Cu3TaS4
Bandgap: 2.75 eV

Ni3S2
Bandgap: 0 eV

RbHfCuS3
Bandgap: 1.7 eV

Sr3Sc2Cu2S2O5
Bandgap: 3.14 eV

Cs2Sb2Sn3S10
Bandgap: 2.34 eV

BaCeCuS3
Bandgap: 1.8 eV